How wide is the gap in K2Cd2Te3? It's 1.93 eV. The valence and conduction bands of MnCd4Te5 are separated by 1.72 eV. Going from Cd0.877Zn0.123Te to Rb2Cd(SeO3)2, the gap rises from 1.58 eV to 4.75 eV. Li2CdSnSe4 is a semiconductor. Its gap is 2.2 eV. With a gap of 0.22 eV, Cd0.2945Hg0.7055Te is a narrow-gap material.